Table 3. Band-gap energy of some solids
Material	$E_g$ (eV)
Lu0.5Dy0.5VO4	3.64
DyOBr	5.41
DyMn2O5	1.78
CeErS3	1.3
ErB4Rh4	0
CsZnErSe3	2.63
ErV2BiO8	2.63
SrEr2S4	3.54
RbEr2AsS7	2.42
Er3GaS6	3.08